| Crystal | Band gap (eV) |
|---|---|
| PdSSe | 0.65 |
| PdCrO2 | 0 |
| TmSbPd | 0.09 |
| LuPd2Si2 | 0 |
| palladium(II) selenide | 0.2 |
| Pd2Se | 0 |